CaMg1.42Zn0.58N2
Band gap: 2.8 eV

Ru2UZn20
Band gap: 0 eV

CsZnGdTe3
Band gap: 2.12 eV

Zn2NCl
Band gap: 3.21 eV

Mg0.27Zn0.73O
Band gap: 3.92 eV

Zn2PN3
Band gap: 3.7 eV

Ca(ZnSb)2
Band gap: 0.26 eV

Zn2Mo3O8
Band gap: 1.9 eV

Zn0.51Ga0.49N0.49O0.51
Band gap: 2.65 eV

ZnAs2
Band gap: 0.92 eV